Some typical values of the band gap are 0 eV for UAlRh, 0 eV for La5Rh4, 0 eV for HfRh3, 0 eV for RhSc, 0 eV for ScRh2, 0 eV for Hf2Rh, 1.9 eV for CuRhO2, 0 eV for CrAsRh, 0 eV for Rh3Te4 and 0.8 eV for dirhodium trisulfide (Rh2S3).